Measurements on Cr (Im-3m, 298 K) yield a linear thermal expansion coefficient of 4.9 10⁻⁶/K.

Measurements on MgTiO3 (R-3, powder, in the basal plane, 298 to 473 K) yield a linear thermal expansion coefficient of 7.9 10⁻⁶/K.

By experiment, one obtains for Ti2SC (P63/mmc, powder, in the basal plane, 298 to 1073 K) a linear thermal expansion coefficient of 8.6 10⁻⁶/K.

Measurements on Ti4AlN3 (P63/mmc, in the basal plane, 298 to 1370 K) yield a linear thermal expansion coefficient of 9.6 10⁻⁶/K.